| Crystal | Band gap (eV) |
|---|---|
| AgCl | 3.2 |
| AgIn5Se8 | 1.1 |
| AgCNO | 4.0 |
| PrAg2In | 0 |
| Ag2BaGeS4 | 2.12 |
| NaAg2 | 0 |
| Rb2Ag2GeSe4 | 1.83 |
| MgAgSb | 0.16 |
| AgI (wurtzite) | 3.0 |
| AgGaS2 | 2.7 |